Band gap
- bismuth manganite (BiMnO₃): 0.9 eV
- tungsten dichloride dioxide (WO₂Cl₂): 2.8 eV
- ThTeO: 1.45 eV
- C₇H₈N₂O₂: 2.49 eV
- lead selenite (PbSeO₃): 3.17 eV
- Pr₃WO₆Cl₃: 3.34 eV
- Sr₃Ge₂O₄Se₃: 2.96 eV
- ytterbia (Yb₂O₃): 4.9 eV
- SiHO0.14: 2.47 eV
- lanthanum orthotellurate: 4.3 eV